Sr2ZnGe2O7 is known to have a band gap of around 4.31 eV.

Another example is LiGaGe2Se6, with a band gap of 2.64 eV.